U2RhIn8 has no band gap: it is a metal.

For GaInP2, Eg = 1.9 eV.

SnIn4S8 exhibits a band gap of 2.0 eV.

Take the band gap of NaInS2 to be 2.3 eV.

In8S2.82Te12.18 exhibits a band gap of around 1.12 eV.

The band gap of InPb is 0 eV, as it is metallic.

The valence and conduction bands of In6S7 are separated by around 0.64 eV.

InSe has a wider band gap (1.25 eV) than In4Se3 (0.65 eV).

Take the band gap of CuInSe2 to be 1.02 eV.